| formula | NMR chemical shift [ppm], measured |
|---|---|
| CuCl (F-43m, relative to aqueous NaCl, by solid-state NMR, for Cl) | -119 |
| CaMg(SiO3)2 (C2/c, relative to tetramethylsilane, by magic-angle-spinning NMR, on a synthetic sample, for Si) | -85 |
| RbF (Fm-3m, relative to CFCl₃, by magic-angle-spinning NMR, for F) | -91 |
| VAg2PO6 (C2/m, relative to liquid VOCl₃, by magic-angle spinning NMR, for V) | -497 |